The bandgap is 5.6 eV for LaAlO₃, 0.98 eV for La0.92Bi1.08S3, 0 eV for LaRhIn₅, 0 eV for LaRhSi₂, 0 eV for La₃Se₄ and 7.0 eV for LaCl₃.